BaTeH2(OF2)2 possesses a band gap of 5.9 eV.

The conduction band of Ba3Sc2Cu2S2O5 lies around 3.27 eV above its valence band.

Take the band gap of Ba0.35Sr0.65Si2 to be 1.15 eV.

BaFe2Se3's band gap is 0.25 eV.

Ba0.42Sr0.58Si2's band gap is around 1.17 eV.

What is the band gap of Ba2CoWO6? It is around 2.46 eV.

BaZn2As2 (E_g = 0.23 eV) is a narrow-gap material.

Ba2As2Se5 is known to have a band gap of 1.45 eV.

NaBa4Ge3S10Cl has a band gap of about 3.49 eV.

For Cu2BaSiSe4, the band gap is 2.62 eV.